E_g(Cu3GdS3) = 1.62 eV.

It takes 2.43 eV to lift an electron across the band gap of Na8Pb2(Ge2S6)2.

Zr0.8Ti0.2S3 is characterized by a band gap of about 1.65 eV.

With a band gap of 2.52 eV, Hg4BiS2Cl5 is a semiconductor.